Band-gap energy
- dicopper antimonide (Cu2Sb): 0 eV
- CsCu5Se3: 1.4 eV
- copper tantalum nitride: 1.5 eV
- Rb3Cu8Se6: 0 eV
- Eu2CuO4: 1.7 eV
- copper iron tin sulphide: 1.5 eV
- copper aluminum ditelluride (CuAlTe2): 2.06 eV
- Cu0.65Ga0.615Ge0.375S2: 2.36 eV
- Ba3In2O5Cu2S1.5Se0.5: 1.65 eV
- CuInGeSe4: 1.26 eV